Ta3Pt is a metallic conductor, and has no band gap.

The band gap of BTa2 is 0 eV, as it is metallic.

CsTaN2 and KTa0.5Nb0.5O3 have band gaps of 2.2 and 3.6 eV, respectively.